Some typical values of the bandgap are 3.54 eV for LiBa2GaS4, 2.06 eV for Cu3PS3Se, 1.35 eV for Hf2Se3S, 4.64 eV for Ba2In2Si3O10S, 2.29 eV for ZnIn2S4 (hexagonal), 2.1 eV for Cu2ZnGeS4 (orthorhombic), 1.39 eV for Ag8GeS6, 1.6 eV for Pb3Sb8S15, 0 eV for zirconium monosulfide and 2.34 eV for BaBiBS4.